Reported measurements

- Al (Fm-3m): positron lifetime (experimental) 165 ps